Sr1.3Pb0.7GeSe4 has a 1.65 eV band gap.

Sr2FeGe2S6O's band gap is around 2.24 eV.

Rh4Sn13Sr3 is metallic, so its band gap is 0 eV.

SrC6 is a metal (Eg = 0 eV).

SrFBiS2 is characterized by a band gap of 1.07 eV.

Ag2SrSiS4 has a 2.08 eV band gap.